Energy gap
- Cu0.68Ga0.64Ge0.35S2: 2.3 eV
- Ti₃GeC₂: 0 eV
- Ge₃Bi₂Te₆: 0.24 eV
- Cu₂SrGeS₄: 2.8 eV
- Mg2Ge0.8Si0.2: 0.71 eV
- K₂Ag₂GeSe₄: 2.0 eV